For YbAl₃, the band gap is zero.

The band gap in ZnAl₂S₄ amounts to 3.42 eV.

Ba₈Al₂IrO₁₄ exhibits a band gap of 0.7 eV.

NaAl₁₁O₁₇ is an insulator with a band gap of 6.0 eV.

Zr₂Al has a band gap of 0 eV. It is a metal.

What is the band gap of CuAlTe₂? It is 2.06 eV.